| Material | Band gap (eV) |
|---|---|
| Bi₂InNbO₇ | 2.7 |
| AgBiSeO | 0.95 |
| Cs3Bi0.96Sb1.04Br9 | 2.47 |
| K0.5Bi0.5TiO3 | 3.01 |